{"formula": "C12H6N2O2S2 (P21/c, 171 K)", "source": "measured", "unit cell": "b = 4.767 Å"}
{"formula": "FeH12C4NCl4 (Pma2, 295 K)", "source": "measured", "unit cell": "a = 14.275 Å, b = 6.447 Å, c = 6.453 Å, 13.50 Å³ per atom"}
{"formula": "EuGa3Co2 (Cmcm)", "source": "measured", "unit cell": "a = 10.126 Å, b = 7.691 Å, c = 5.191 Å, 16.84 Å³ per atom"}
{"formula": "CaMn2O4 (Pbcm, 280 K)", "source": "measured", "unit cell": "a = 3.149 Å, b = 9.98 Å, c = 9.66 Å, 10.84 Å³ per atom"}
{"formula": "KNdP4O12 (P21)", "source": "measured", "unit cell": "13.72 Å³ per atom"}
{"formula": "ZrS0.5Se1.5 (P-3m1)", "source": "measured", "unit cell": "c = 6.071 Å"}
{"formula": "C7H5AlCl2O2 (P-1, 100 K)", "source": "measured", "unit cell": "13.42 Å³ per atom"}
{"formula": "Li6Zn3B4O12 (P-1, 296 K)", "source": "measured", "unit cell": "10.04 Å³ per atom"}
{"formula": "Zn3N2 (Ia-3, powder, anti-bixbyite cubic)", "source": "measured", "unit cell": "a = 9.769 Å"}
{"formula": "Y(Al2Fe)4 (I4/mmm)", "source": "measured", "unit cell": "a = 8.756 Å, c = 5.045 Å"}
{"formula": "K2SO4 (Pnma, powder, orthorhombic beta-K2SO4 (olivine type))", "source": "measured", "unit cell": "a = 7.489 Å, b = 10.073 Å, c = 5.763 Å"}
{"formula": "BaNi2As1.88P0.12 (I4/mmm, 295 K)", "source": "measured", "unit cell": "a = 4.135 Å, c = 11.642 Å"}
{"formula": "DyNiBi (F-43m, polycrystal)", "source": "measured", "unit cell": "a = 6.41 Å"}
{"formula": "CH6O4N6 (P-1)", "source": "measured", "unit cell": "9.70 Å³ per atom"}
{"formula": "GeBr4 (P21/c, 93 K)", "source": "measured", "unit cell": "a = 10.183 Å, b = 6.779 Å, c = 10.292 Å"}
{"formula": "Ti2InC (P63/mmc, powder, 211 MAX phase, hexagonal, 300 K)", "source": "measured", "unit cell": "a = 3.133 Å, c = 14.1 Å"}
{"formula": "NaSi3BO8 (P-1)", "source": "measured", "unit cell": "11.30 Å³ per atom"}
{"formula": "C20H14Cl6Hg3N4 (P-1, 293 K)", "source": "measured", "unit cell": "13.84 Å³ per atom"}
{"formula": "Bi2Te2.67Se0.3Cl0.03 (R-3m)", "source": "measured", "unit cell": "a = 4.354 Å, c = 30.297 Å"}
{"formula": "Nd2NiO4 (Cmce)", "source": "measured", "unit cell": "a = 5.381 Å, b = 12.114 Å, c = 5.585 Å, 13.00 Å³ per atom"}
{"formula": "C8H8Cu3Na2O16 (P-1, 293 K)", "source": "measured", "unit cell": "11.77 Å³ per atom"}
{"formula": "C6H6ON2 (P21/c, 300 K)", "source": "measured", "unit cell": "10.04 Å³ per atom"}
{"formula": "MoTe2 (Pmn21, Td orthorhombic, Pmn21 setting, 120 K)", "source": "measured", "unit cell": "a = 3.477 Å, b = 6.335 Å"}
{"formula": "C6H14ON6 (P-1, 173 K)", "source": "measured", "unit cell": "8.55 Å³ per atom"}